K₄GeSe₄ exhibits a bandgap of around 2.46 eV.

How wide is the bandgap in Se0.5Te0.5? It's about 0.75 eV.

Ba2As2S4.8Se0.2's bandgap is approximately 1.92 eV.

Cs₄GeP₄Se₁₂ exhibits a bandgap of 2.0 eV.

Cu1.92Zn0.98Ge0.18Si0.85Se4 has a wider bandgap (1.95 eV) than CuSbSe₂ (1.1 eV).

With a bandgap of approximately 0.23 eV, AgFeSe₂ is a narrow-gap material.

Nb₂Se₃ is a metallic conductor, and has no bandgap.

AgScO₂ has a wider bandgap (3.8 eV) than TlInSe₂ (1.21 eV).